Bandgap
- Sr0.98Ba0.02SnO3: 3.97 eV
- Sr2CdGe2OS6: 3.13 eV
- SrB4O7: 10.33 eV
- Sr5Nb4O15: 4.04 eV
- Sr2CoGe2S6O: 2.77 eV
- SrTb2S4: 2.88 eV
- SrPtAs: 0 eV
- SrHfO3: 6.1 eV
- Sr0.95Ti0.995Cu0.005O3: 3.3 eV
- Sr2CaTeO6: 3.75 eV